composition & method & unit cell \\
\hline
HoSe (Fm-3m) & experiment & a = 5.68 Å, 22.91 Å³ per atom \\
C8H8O5 (P-1, 100 K) & experiment & 9.77 Å³ per atom \\